LuH2 (Fm-3m): Pressure coefficient of the screened plasma energy (the reflectivity plasma edge, near 750 nm at ambient pressure; not the unscreened Drude value), linear fit under compression up to about 14 GPa; positive means the edge moves to higher energy as pressure rises (sample 1 of 3) | measured | value 12.4 meV/GPa
InN (P63mc, film, 295 K): Approximate hydrostatic pressure coefficient dE/dP of the band-filling-shifted absorption edge of degenerate wurtzite InN with 1.6e19 electrons per cm3 (positive: the edge rises under compression) | measured | value 24 meV/GPa